BaAu₂S₂
Bandgap: 2.49 eV

Rb₂Au₂Cd₂S₄
Bandgap: 2.81 eV

KPAuSe₃
Bandgap: 1.93 eV

V₃Au
Bandgap: 0 eV

CaAuIn₂
Bandgap: 0 eV

EuAu₅
Bandgap: 0 eV

NaAu(IO₃)₄
Bandgap: 2.6 eV

LaNi₁₂B₆
Bandgap: 0 eV

Bi(BO₂)₃
Bandgap: 4.55 eV

Li₂Pd₃B
Bandgap: 0 eV